Nb3Br8
Band gap: 0.37 eV

Nb5Ge3
Band gap: 0 eV

Nb5Ga3
Band gap: 0 eV

NiNb2O6
Band gap: 2.2 eV

Nb3Se5Cl7
Band gap: 1.49 eV

Co2Nb
Band gap: 0 eV